Reported measurements

compound & method & value [atomic volumes] \\
\hline
Zr (P63/mmc): Relaxation volume of one vacancy in hcp Zr, as a fraction of the atomic volume (negative means the lattice contracts around the vacancy) & experiment & -0.1 \\